Ag1.5Cu1.5PS4 exhibits a forbidden gap of 2.37 eV. CuPS3 is known to have a forbidden gap of 2.2 eV. KCu4S2Te is metallic, so its forbidden gap is 0 eV. The forbidden gap of CuP2 is around 1.55 eV.